The band-gap energy is 2.2 eV for Cu2ZnSn0.1Ge0.9S4 and 3.41 eV for NaLiZnS2.